Table 3. Band gap of some solids
Material	Eg (eV)
Zn₂InGaO₅	3.23
ZnCaOS	3.7
LaMgZn₂	0
Zn₄B₆O₁₃	5.8
Cd0.9482Zn0.0518Te	1.54
Cu1.93Zn0.98Si1.03Se4	2.22
zinc germanium arsenide	1.15
Zn₂NBr	3.28
ZnEuGeS₄	2.26
SmZnAsO	1.9